Some typical values of the energy gap are 0 eV for TlNi2Se2, 1.68 eV for Mg2NiH4, 0 eV for CeNi2Ge2, 0 eV for NiTe2, 0 eV for YbNi2, 0.13 eV for DyNiSb, 4.05 eV for Sr2Ni0.2Zn0.8TeO6, 0 eV for CeNi, 3.5 eV for Ni(HO)2 and 0 eV for CdCNi3.